Experimental results

Experiments find that Ni2P2C6O9 (P-43m) has a unit cell of a = 8.811 Å, 18.00 Å³ per atom.